Band gap
- NbS₃ (P21/m): 0.38 eV
- Nb₈Cu₂O₂₁: 1.65 eV